The valence and conduction bands of Cs2UCl6 are separated by approximately 3.17 eV. CsZnErSe3 has a band gap of about 2.63 eV.